For calcium metal, the band gap is zero.

The band gap of calcium orthovanadate is approximately 3.55 eV.